erbium sesquisulfide (Er2S3)
Band gap: 2.58 eV

MgY2S4
Band gap: 2.38 eV

antimony sulfide iodide
Band gap: 1.84 eV

AgTlS2
Band gap: 1.1 eV

RbBiGeS4
Band gap: 2.23 eV

BaHf0.176Zr0.824S3
Band gap: 1.88 eV